For ScTlS2, the gap is approximately 1.51 eV.

Ba2AlSbS5 has a wider gap (2.57 eV) than EuCdGeS4 (2.5 eV).

It takes 2.17 eV to lift an electron across the gap of NaSnAsS4.